BaPrCuS3 possesses a band gap of around 2.1 eV.

CsAgTeS3 is a semiconductor with a band gap of 2.4 eV.

The accepted value for the band gap of ZnS0.5Te0.5 is approximately 2.36 eV.

EuErCuS3 ($E_g$ = 1.93 eV) is a semiconductor.

It takes about 1.43 eV to lift an electron across the band gap of Cu2GeS1.8Se1.2.

SmMo6S8 has no band gap: it is a metal.

How wide is the band gap in Cs2Hg3S4? It's around 2.81 eV.

K2Hg6S7 ($E_g$ = 1.51 eV) is a semiconductor.

Ag2CdGeS4 is a semiconductor whose band gap is 2.32 eV.

Take the band gap of CsCuS6 to be approximately 2.2 eV.